La₂NiO₄ exhibits a band gap of 4.0 eV.

What is the band gap of Bi₃Ni? It has none, as it is a metal.

Ni₁₂P₅ is a metal, with no band gap.

The band gap of Sr₂NiTeO₆ is approximately 3.71 eV.

For LaNi₂P₂, the band gap is zero.

NiWO₄ possesses a band gap of 2.97 eV.